Laboratory data

NaFeAs (P4/nmm, in the basal plane, 300 K) | measured | resistivity 400 μΩ cm
RuO2 (P42/mnm, rutile, 295 K) | measured | resistivity 35 μΩ cm
Nb3Al (Pm-3n, polycrystal, 295 K) | measured | resistivity 90 μΩ cm
TiSi (Pnma, 300 K) | measured | resistivity 60 μΩ cm
Pa (I4/mmm, polycrystal, 273 K) | measured | resistivity 18 μΩ cm
Zr5Sb3 (P63/mcm, polycrystal, 295 K) | measured | resistivity 360 μΩ cm
NaAlSi (P4/nmm, tetragonal anti-PbFCl type, along c, 300 K) | measured | resistivity 19700 μΩ cm
LaFePO (P4/nmm, along c, 300 K) | measured | resistivity 4000 μΩ cm
NdNiO3 (Pnma, 300 K) | measured | resistivity 1300 μΩ cm
Hf1.95V0.06Ge0.99 (I4/mcm, 293 K) | measured | resistivity 100 μΩ cm
PdCrO2 (R-3m, delafossite, in the basal plane, 295 K) | measured | resistivity 9 μΩ cm
Cr3Te4 (C2/m, 300 K) | measured | resistivity 1000 μΩ cm
Eu (Im-3m, polycrystal, 295 K) | measured | resistivity 90 μΩ cm
LaNi8.6Si4.4 (I4/mcm, 290 K) | measured | resistivity 156 μΩ cm
Mg3Bi2 (P-3m1, in the basal plane, 300 K) | measured | resistivity 2000 μΩ cm
PtSi (Pnma, film, 295 K) | measured | resistivity 28 μΩ cm